Ti75Ta25 is a metallic conductor, and has no bandgap. What is the bandgap of TiN? It has none, as it is a metal. The bandgap is 3.5 eV in Gd2Ti2O7, against 3.35 eV in RbTiPO5. Cs2TiAg2S4 is a semiconductor whose bandgap is around 2.44 eV. Zn2TiO4 has a bandgap of about 3.44 eV.